Band gap
- Nb5Ge3: 0 eV
- Nb3In: 0 eV